| Compound | Band-gap energy (eV) |
|---|---|
| GdMnO3 | 1.2 |
| Ba3Sc2Cu2Se2O5 | 3.09 |
| SrGa2O4 | 4.7 |
| Gd2SiO5 | 5.95 |